Zr3Al2 has a band gap of 0 eV. It is a metal. LaAlO3's band gap is 5.6 eV. For AlBMo, the band gap is zero. SrAl12O19 is an insulator with a band gap of 7.6 eV.